With a bandgap of 5.8 eV, Zn4B6O13 is an insulator. Consider Sr3Sc2Ag2Se2O5, which has a bandgap of about 2.4 eV.